Take the forbidden gap of CsGdZnS3 to be 3.7 eV. For Ca2GdSbO6, $E_g$ = 4.7 eV. For gadolinium aluminium garnet, the forbidden gap is approximately 5.87 eV. MgGa2Se4 (I-4) is known to have a forbidden gap of 2.96 eV. With a forbidden gap of 1.84 eV, LiGa0.55In0.45Te2 is a semiconductor. CePd2Ga is a metal, with no forbidden gap.